| Crystal | Forbidden gap (eV) |
|---|---|
| Cu1.92Zn0.98Ge0.18Si0.85Se4 | 1.95 |
| LaRhSi3 | 0 |
| magnesium silicide (Mg2Si) | 0.78 |
| CePd2Si2 | 0 |
| Cu2ZnSn0.5Si0.5S4 | 1.7 |
| Y4S3(Si2O7) | 3.6 |